Gap
- BaPd(SeO3)2: 2.15 eV
- CoCr2O4: 2.5 eV